Table 4. Bandgap of some solids
Material	$E_g$ (eV)
CsNdNb2O7	3.64
Zn3Pb3TeV2O14	3.68
ZnS0.7O0.3	3.1
BaZn(SeO3)2	3.8
LaOBr	5.35
H4Pb3C4Br4O4	3.71